The band gap of PtBiSe is 0 eV, as it is metallic.

SnS1.2Se0.8 is known to have a band gap of 1.71 eV.

It takes 2.09 eV to lift an electron across the band gap of Ga0.6In1.4Se3.

For ZnLa₂Se₄, $E_g$ = 1.86 eV.

RbH₃(SeO₃)₂ is a wide-gap material with a band gap of approximately 4.84 eV.

The conduction band of Bi₂TeSe₂ lies approximately 0.25 eV above its valence band.